| Crystal | $E_g$ (eV) |
|---|---|
| Sr3SiO | 0.84 |
| SrPt4Ge12 | 0 |